Au0.5Pt0.5 has a band gap of 0 eV. It is a metal.

Take the band gap of Rb3AuP2Se8 to be about 2.22 eV.

EuAu5 is a metal, with no band gap.

CsAu(IO3)4 exhibits a band gap of 2.6 eV.